Values from experiment

- CoCu2SnS3Se (I-42m, 97% dense, 295 K): mean speed of sound (measured) 2.5 km/s
- CrGeTe3 (R-3, polycrystal): mean speed of sound (measured) 1.7 km/s
- Tm2O3 (Ia-3, polycrystal, 96% dense): mean speed of sound (measured) 3 km/s
- ZrCoBi (F-43m, polycrystal, 295 K): mean speed of sound (measured) 2.8 km/s
- Pt (Fm-3m): mean speed of sound (measured) 1.9 km/s